The forbidden gap is 2.82 eV for Ca₄Bi₆O₁₃ and 2.0 eV for LaTaON₂.